Cu0.65Ga0.615Ge0.375S2's band gap is approximately 2.36 eV.

The band gap in La3GaS5O amounts to about 2.3 eV.

It takes about 3.8 eV to lift an electron across the band gap of Sr2GaNbO6.

The band gap in In3GaAs4 amounts to about 0.57 eV.